| Material | Band gap (eV) |
|---|---|
| Rb2Au2Cd2S4 | 2.81 |
| RbCuZrSe3 | 0.95 |
| RbTb2CuSe4 | 1.62 |
| Rb4Pb(PSe4)2 | 2.22 |
| Rb2AgPS4 | 2.6 |
| rubidium hexaiodoplatinate(IV) (Rb2PtI6) | 1.33 |